The band gap of Ga0.5In0.5As is about 0.72 eV. The band gap of Li2In2SiSe6 is 2.54 eV. In2Au is a metallic conductor, and has no band gap. Ce3PdIn11 is a metallic conductor, and has no band gap. How wide is the band gap in Cu0.55Ag0.4InTe2? It's about 0.89 eV. NaInO2 has a band gap of 3.9 eV. Take the band gap of In4Se3 to be around 0.65 eV. In4Te3 is a narrow-gap material. Its band gap is 0.48 eV. Ga0.6In0.4Sb exhibits a band gap of about 0.4 eV. Ba3Sc0.5In1.5O5Cu2S2 has a 2.09 eV band gap.